Ge12Pt4Th has no band gap: it is a metal.

YPtSb's band gap is approximately 0.16 eV.

The band gap of SrPt2As2 is 0 eV, as it is metallic.

SmPt2Si2 is metallic, so its band gap is 0 eV.

Tl2Pt3 has no band gap: it is a metal.

K2PtI6 is a semiconductor with a band gap of approximately 1.36 eV.